Measured properties

- TiPt (Pmma, polycrystal, load 4.9 N): Vickers hardness (measured) 3.14 GPa
- HfC (Fm-3m): Vickers hardness (measured) 26.1 GPa
- Cu2S (P21/c, load 0.98 N): Vickers hardness (measured) 0.735 GPa
- FeS2 (Pa-3, load 0.98 N): Vickers hardness (measured) 15.7 GPa
- YbMg2Bi2 (P-3m1, polycrystal, 95% dense, load 1.961 N): Vickers hardness (measured) 2.1 GPa
- Cu3Sn (Cmcm, polycrystal): Vickers hardness (measured) 3.36 GPa
- Sb2S3 (Pnma, load 0.98 N): Vickers hardness (measured) 0.883 GPa
- YB6 (Pm-3m): Vickers hardness (measured) 25.3 GPa
- EuCeCuS3 (Pnma, polycrystal, load 0.196 N): Vickers hardness (measured) 2.4 GPa
- TaWC2 (Fm-3m, 99.9% dense): Vickers hardness (measured) 15.7 GPa
- Ni0.963Fe1.964Ca0.027Co0.014Si0.014Cr0.012Al0.010Mg0.004O4 (Fd-3m): Vickers hardness (measured) 8.99 GPa
- B (Pnnm, polycrystal, 98% dense, load 9.8 N): Vickers hardness (measured) 30.96 GPa